Table 3. Band gap of some solids
Material	Eg (eV)
mercury selenogallate (HgGa₂Se₄)	1.95
mercury thiochromite	1.4
BaHgSnS₄	2.77
Cs₂HgSn₃S₈	2.72
Hg₂GeTe₄	0.4
Hg₇InS₆Cl₅	2.54
Cs₂HgSe₂	2.9
KHg₂	0
Cs₂HgSe₂(H₂O)₂	2.4
Hg0.316Cd0.684Se	1.03